The band gap is 2.13 eV for scandium sesquiselenide (Sc₂Se₃), 2.05 eV for ScCuS₂, 6.0 eV for yttrium scandium aluminium garnet (Y₃Sc₂Al₃O₁₂), 0 eV for Sc₅Si₃, 0.38 eV for ScNiSb and 1.75 eV for Lu0.5Sc0.5FeO3.